{"formula": "VO2 (P42/mnm, film): Slope of the rutile-to-monoclinic (metal-insulator) transition temperature of VO2 with La replacing V, from 0 to 4 at% La; mean of heating and cooling; negative means La lowers the transition temperature (it rises again at 5 at%)", "source": "measured", "value [degC per at% La]": -1.1}